With a band gap of 0.75 eV, Mg2Ge0.6Si0.4 is a semiconductor. SiP2 possesses a band gap of 2.0 eV.